Bi2Te2.1Se0.9's gap is 0.33 eV.

HfSe₂ has a 1.13 eV gap.

Hg₃AsSe₄Br ($E_g$ = 2.1 eV) is a semiconductor.

The gap in BiCuOS0.5Se0.5 amounts to approximately 0.89 eV.

PrMo₆Se₈ is a metallic conductor, and has no gap.

AgBiSe₂ is characterized by a gap of about 0.6 eV.